| Crystal | Bandgap (eV) |
|---|---|
| UIr2 | 0 |
| U3Bi4Ni3 | 0.1 |
| iron vanadate | 2.1 |
| vanadia | 2.24 |